PbTe0.65Se0.35 is a narrow-gap material with a gap of around 0.3 eV. What is the gap of NaAsSe2? It is approximately 1.87 eV. E_g(Cu2ZnSn0.8Si0.2Se4) = 1.3 eV. PbTaSe2 is a metal (E_g = 0 eV). E_g(TlSbSe2) = 0.82 eV. Cu3NbS3.2Se0.8 has a gap of around 2.43 eV.